How wide is the band gap in CsCdBr3? It's 4.1 eV. Cs2SnCl5.77Br0.23 (Eg = 4.63 eV) is a wide-gap material. CsAgSe4 and CsAgPSe3 have band gaps of 1.63 and 2.55 eV, respectively. How wide is the band gap in CsCu2Br3? It's 3.89 eV. BaCsFe4As4 is metallic, so its band gap is 0 eV. The valence and conduction bands of CsB3O5 are separated by 7.42 eV. For CsSnCl2.7Br0.3, the band gap is approximately 2.71 eV. Cs2SnI3.18Br2.82 is known to have a band gap of around 1.52 eV. What is the band gap of CsPbBrCl2? It is approximately 2.88 eV.